composition & method & value [10^-4 eV/K] \\
\hline
CdTe (F-43m): Varshni coefficient alpha of the band gap of vanadium-doped CdTe (positive means the gap shrinks on heating; beta = 184.5 K, fit valid up to about 250 K), larger than the 4.357 x 10^-4 eV/K (beta = 183.4 K) of undoped CdTe in the same study & experiment & 4.635 \\